Some typical values of the energy gap are 1.44 eV for CuBiSCl2 and 1.52 eV for tritellurium dichloride (Te3Cl2).